Table 3. Band-gap energy of some solids
Material	$E_g$ (eV)
ZnPS₃	3.4
LiNiPO₄	5.1
Cd₄P₂Cl₃	2.21
GaAs0.6P0.4	1.91